Some typical values of the band gap are 0 eV for Zr2Ru3Si4, 0.07 eV for YRuO3, 1.08 eV for Ru2Si3 (orthorhombic) and 0 eV for LuRu2.